Dicalcium diphosphate (Ca2P2O7)'s band gap is around 8.3 eV.

For CaMo6S8, the band gap is zero.

CaRh2 has no band gap: it is a metal.

Calcium niobium oxynitride (CaNbO2N) is a semiconductor whose band gap is about 2.0 eV.

The conduction band of rubidium calcium fluoride lies approximately 10.9 eV above its valence band.

Ca5Sb2(NH)2 is a semiconductor whose band gap is 1.88 eV.